Pb0.8Sn0.2S and Pb2TiOF(SeO3)2Cl have bandgaps of 1.22 and 3.34 eV, respectively.